Cs2SnI0.43Cl5.57's band gap is approximately 3.32 eV.

With a band gap of 3.51 eV, Cs2SnCl2.57Br3.43 is a wide-gap material.

CsAgCdS2 is a semiconductor whose band gap is 2.42 eV.

Consider CsPb2Cl3.57Br1.43, which has a band gap of approximately 4.1 eV.